How wide is the forbidden gap in Li2TeS3? It's around 1.95 eV. Y4S3(Si2O7) possesses a forbidden gap of 3.6 eV. The forbidden gap of mercury indium sulfide (2.0 eV) is narrower than that of lanthanum fluoride sulfide (2.8 eV). Ba2Cd2Cu2S5 has a forbidden gap of approximately 2.21 eV. It takes approximately 4.68 eV to lift an electron across the forbidden gap of cysteine (C3H7NO2S).